Bandgap
- HgIn2S4: 2.0 eV
- Hg3Se2Cl2: 3.2 eV
- Hg3Bi2S2Cl8: 3.26 eV
- KHgAs: 0.14 eV
- CsHgSbSe3: 1.65 eV
- BaHgSnSe4: 1.98 eV